Forbidden gap
- BaIn2O4: 2.8 eV
- barium aluminum sulfide: 4.1 eV